For CuSbPbS1.5Se1.5, the energy gap is 1.06 eV. Pb0.97Sn0.03Se is a narrow-gap material whose energy gap is about 0.24 eV. The energy gap in Pb2.2Sn0.8O4 amounts to 2.5 eV. TlPb2Br3I2 is a semiconductor whose energy gap is 2.53 eV. Lead is a metal (Eg = 0 eV). For CsPbBr0.6Cl2.4, the energy gap is about 2.79 eV. Ta3Pb has no energy gap: it is a metal. The accepted value for the energy gap of Pb2Ge(SeO3)4 is approximately 4.1 eV. The energy gap of BaPb3 is 0 eV, as it is metallic. Lead hexaferrite (PbFe12O19) is known to have an energy gap of 2.3 eV.